GaTe0.65Se0.35 has a band gap of 1.8 eV.

For Cd0.877Zn0.123Te, E_g = 1.58 eV.

The valence and conduction bands of AgIn5Te8 (alloy) are separated by approximately 0.99 eV.

Pd5Te has a band gap of 0 eV. It is a metal.

What is the band gap of GaSe0.32Te0.68? It is 1.77 eV.

E_g(BaTeO3 (P21/m)) = 3.7 eV.

CuTeCl has a band gap of about 1.4 eV.

Sm2Te3 has a 0.7 eV band gap.

The band gap of KAgTeS3 is 2.4 eV.

For NbTe4, the band gap is zero.